MgAlB4 has no bandgap: it is a metal. DyNi2B2C is metallic, so its bandgap is 0 eV.